The gap is 0 eV for MoC, 0 eV for NbC0.5, 2.5 eV for NiC2(SN)2, 3.4 eV for MnCN2, 2.45 eV for C4H4N6O5, 2.09 eV for C16H24Br2Cl2CuN2, 4.4 eV for Hg(CNO)2, 4.95 eV for C4H8N2O3, 3.2 eV for FeC2(SN)2 and 3.83 eV for C2H8CdI2N4S2.